UIr2Zn20 is a metal, with no band gap.

The band gap of CuZn is 0 eV, as it is metallic.

The band gap in ZnO amounts to 3.35 eV.

The valence and conduction bands of Zn0.88Mn0.12Te are separated by around 2.32 eV.